GaInP₂
Gap: 1.9 eV

Li0.95Zn0.05Ge1.95Ga0.05N3
Gap: 3.81 eV

UPd₂Ga
Gap: 0 eV

Ti₃GaO
Gap: 0 eV